| Crystal | Band gap (eV) |
|---|---|
| B (β-rhombohedral) | 1.56 |
| YCrB4 | 0.2 |
| Ga4B2O9 | 4.46 |
| YSeBO2 | 3.45 |
| YB2C2 | 0 |
| Pd3B | 0 |
| Ba5(BO3)3F | 5.3 |
| dysprosium nickel borocarbide | 0 |
| ytterbium hexaboride (YbB6) | 0.3 |
| LaPd2B2C | 0 |